The accepted value for the band gap of silver chromium diselenide (AgCrSe₂) is about 0.5 eV.

Pb0.6Ge0.4Se's band gap is about 0.4 eV.

The valence and conduction bands of Cu₂BaSnSe₂S₂ are separated by 1.63 eV.

La₃Se₄ has a band gap of 0 eV. It is a metal.

For mercury indium selenide (HgIn₂Se₄), the band gap is 1.45 eV.

Take the band gap of palladium(II) selenide to be 0.2 eV.

Lead(II) selenate (PbSeO₄) exhibits a band gap of around 4.3 eV.

Mercury chromium selenide (HgCr₂Se₄) is a semiconductor with a band gap of 0.84 eV.

E_g(BaFe1.79Se3) = 0.3 eV.

In₂Mo₁₅Se₁₉ is metallic, so its band gap is 0 eV.